Measured properties

| compound | transition pressure [GPa], measured |
|---|---|
| PbWO4 (I41/a, to the monoclinic fergusonite structure, at room temperature, by x-ray diffraction, on a powder) | 9.1 |
| LaAlO3 (R-3c, to the cubic perovskite, by x-ray diffraction, on a single crystal) | 14.8 |
| CaRbFe4As4 (P4/mmm, roughly, to a half-collapsed tetragonal phase, by synchrotron x-ray diffraction, on a powder) | 6 |
| PbTe (Fm-3m, at room temperature, by infrared absorption, on thin flakes) | 5.7 |
| YVO4 (I41/amd, roughly, to the scheelite type, by optical absorption, on a single crystal) | 7.4 |
| Eu2O3 (Ia-3, to a hexagonal structure, by x-ray diffraction, on a powder) | 5.3 |
| BaCa(CO3)2 (P21/m, roughly, to the monoclinic Pm structure of post-barytocalcite, at room temperature, by x-ray diffraction under pressure, on natural single crystals and powder) | 5.5 |
| SrCu2(BO3)2 (I-42m, to a monoclinic structure, by an x-ray study) | 4.7 |
| InP (F-43m, to the rock-salt structure, by x-ray diffraction) | 10.8 |
| SnI4 (Pa-3, roughly, the onset of a change to the crystalline phase CP-II, by x-ray diffraction) | 7.2 |
| SrMoO4 (I41/a, to the monoclinic fergusonite structure, at room temperature, by x-ray diffraction, on a powder) | 12.2 |
| EuFe2As2 (I4/mmm, roughly, to a collapsed tetragonal phase, at room temperature, by synchrotron x-ray diffraction, on a powder) | 8 |
| MgWO4 (P2/c, to a phase that is tentatively triclinic, by Raman scattering in neon, on a single crystal) | 26 |